Rh7B3
Gap: 0 eV

LaRhSn
Gap: 0 eV

rhodium diphosphide
Gap: 1.0 eV

RhW
Gap: 0 eV